Mg3Sb1.5Bi0.5 and MgBi2O6 have bandgaps of 0.28 and 1.8 eV, respectively. With a bandgap of around 0.95 eV, AgBiSeO is a semiconductor. Bismuth(III) oxybromide (BiOBr) exhibits a bandgap of about 2.75 eV. Another example is Bi4O7, with a bandgap of about 1.82 eV. The valence and conduction bands of AgBi(PSe3)2 are separated by 1.4 eV.